YSO (Y2SiO5) is an insulator whose band gap is around 6.69 eV. BiB2O4F is a wide-gap material with a band gap of 4.43 eV. How wide is the band gap in YRuO3? It's around 0.07 eV. Cerium(III) vanadate (CeVO4) is a semiconductor with a band gap of about 1.8 eV.